With an energy gap of 1.19 eV, Cu2ZnSnS0.92Se3.08 is a semiconductor.

ZnSc2Se4 has a 1.35 eV energy gap.

Eg(ZnGeAs2) = 1.15 eV.

What is the energy gap of Li0.2Zn0.8Ge1.2Ga0.8N3? It is approximately 3.16 eV.

Zn3(PS4)2 is a wide-gap material with an energy gap of around 3.3 eV.

With an energy gap of around 1.86 eV, Cu1.96Zn0.99Ge0.28Si0.74Se4 is a semiconductor.